The band gap is 1.96 eV for BaGdCuSe3, 0 eV for UCu5, 1.0 eV for NaZrCuSe3 and 2.1 eV for Cu2ZnGeS4 (orthorhombic).